The accepted value for the band gap of Bi₂InNbO₇ is around 2.7 eV.

The band gap in Na₂Ta₄O₁₁ amounts to 4.3 eV.

NaIn0.9Fe0.1O2 is known to have a band gap of about 2.8 eV.

Another example is K₂Na₂Sn₃S₈, with a band gap of 2.38 eV.

How wide is the band gap in Na₂Nb₄O₁₁? It's approximately 3.6 eV.

Take the band gap of sodium bromide to be about 7.5 eV.

Consider NaCu₂O₂, which has a band gap of approximately 2.25 eV.

Sodium trioxovanadate(V) (NaVO₃) has a 3.1 eV band gap.

How wide is the band gap in NaGe₃P₃? It's 2.06 eV.

Trisodium antimonide (Na₃Sb) is characterized by a band gap of 1.1 eV.